Laboratory data

| compound | unit cell, measured |
|---|---|
| LaNi5Sn (P63/mmc) | c = 19.94 Å |
| KPtF6 (R-3, 100 K) | c = 7.28 Å |